Pt2Y has a bandgap of 0 eV. It is a metal.

The bandgap in BaYSi4N7 amounts to approximately 4.9 eV.

Y3Os8B6 has a bandgap of 0 eV. It is a metal.

Rh3Y has a bandgap of 0 eV. It is a metal.